Take the band gap of Ba0.35Sr0.65Si2 to be 1.15 eV.

What is the band gap of Sr3B6Rh8? It has none, as it is a metal.